Table 3. Gap of some solids
Material	$E_g$ (eV)
Ca4Bi6O13	2.82
K3GeS3(OH)(H2O)	3.7